Ta3PbS6 is a metal (Eg = 0 eV). Rb6Ta4S25 is known to have a bandgap of 2.35 eV.